| Crystal | Gap (eV) |
|---|---|
| LiMo6Se8 | 0 |
| Tl2Sn(AsSe3)2 | 1.08 |
| Ba2MnO2Ag1.86Se2 | 1.18 |
| NaAsSe2 | 1.87 |